V3As has a band gap of 0 eV. It is a metal. Lu0.5Ho0.5VO4 is a wide-gap material with a band gap of 3.68 eV. Cu2V2O7 is a semiconductor whose band gap is around 2.2 eV. Consider BiZn2VO6, which has a band gap of around 2.4 eV.